Cu₂MnAl has no band gap: it is a metal.

MnAs is a metal (E_g = 0 eV).